What is the band gap of Pt5Th? It has none, as it is a metal.

What is the band gap of U2Pt2In? It has none, as it is a metal.

EuGePt is a metallic conductor, and has no band gap.

PtSb2 is a narrow-gap material. Its band gap is about 0.1 eV.

It takes 1.3 eV to lift an electron across the band gap of Cs2PtI6.

Pt0.5Ni0.5 has a band gap of 0 eV. It is a metal.

Zr5Pt3 has no band gap: it is a metal.

SrPt2Bi2 is metallic, so its band gap is 0 eV.

Ta3Pt is a metal (Eg = 0 eV).

What is the band gap of PtSn4? It has none, as it is a metal.